The accepted value for the bandgap of KB3P2S10 is approximately 3.49 eV. $E_g$(Cs3BAs2) = 1.8 eV.